The valence and conduction bands of KPb2C2O6F are separated by around 3.9 eV.

What is the band gap of Lu2C3? It has none, as it is a metal.

LaC2 is a metal (Eg = 0 eV).

Rb2HC3N3O3 has a 4.96 eV band gap.

CeMo2Si2C has a band gap of 0 eV. It is a metal.

What is the band gap of KHgC4? It has none, as it is a metal.

Consider C8H22N2O20, which has a band gap of 4.01 eV.

Ti3AlC2 is a metal, with no band gap.

YCoC is a metal, with no band gap.

Another example is CoC2(SN)2, with a band gap of 3.2 eV.